Some typical values of the forbidden gap are 2.5 eV for MnGeN2, 0 eV for VN, 2.2 eV for Li3N and 0 eV for ThNiAsN.